Table 5. Energy gap of some solids
Material	$E_g$ (eV)
Ni(HO)2	3.5
NiS	0.15